- MnZn3 (Pm-3m): Néel temperature of Cu3Au-type MnZn3: antiferromagnetic below this temperature. The transition is first order and comes with a cubic-to-tetragonal distortion: value (measured) 130 K
- Cr (Im-3m): Néel temperature (spin-density-wave antiferromagnetic order) of bulk Cr with 2.6 at.% Co; pure Cr orders at 311 K: value (measured) 319 K